For Cu₂EuGeS₄, $E_g$ = 2.32 eV.

The bandgap of PuRu₂ is 0 eV, as it is metallic.

The bandgap of RuSi is around 0.26 eV.

What is the bandgap of CeRu₂Si₂? It has none, as it is a metal.

RuSb is metallic, so its bandgap is 0 eV.

The bandgap of LaORuP is 0 eV, as it is metallic.